Reported measurements

composition, source, unit cell
AlCuSe2 (I-42d), measured, "a = 5.617 Å, c = 10.922 Å, 21.54 Å³ per atom"
"Fe5NiC17O16 (P-1, 296 K)", measured, 15.32 Å³ per atom
"Ag2NiFeF7 (Imma, powder)", measured, "a = 7.345 Å, b = 10.345 Å, c = 7.692 Å"
"EuFe2(As0.79P0.21)2 (I4/mmm, tetragonal ThCr2Si2-type)", measured, c = 11.913 Å
"Ba2ScTaO6 (Fm-3m, powder)", measured, a = 8.231 Å
"ZnC2O6N8H10S2 (C2/c, 293 K)", measured, 10.14 Å³ per atom
"Cs8Sn44 (Pm-3n, ceramic, type-I clathrate)", measured, a = 12.113 Å
V8Ga41 (R-3), measured, "a = 13.935 Å, c = 14.883 Å, 17.03 Å³ per atom"
Ca2In4Au3 (Pnma), measured, "a = 14.636 Å, b = 4.432 Å, c = 12.723 Å, 22.93 Å³ per atom"
"SiO2 (P3221, 298 K)", measured, "a = 4.914 Å, c = 5.405 Å"
"Na2CoP4H16C2O16 (P21/c, 100 K)", measured, 9.30 Å³ per atom
"Zr0.93Cr2.07 (Fd-3m, 295 K)", measured, a = 7.199 Å